What is the bandgap of Bi1.5Sb0.5YO4Cl? It is 2.1 eV. Hg2Cl2 has a 3.5 eV bandgap.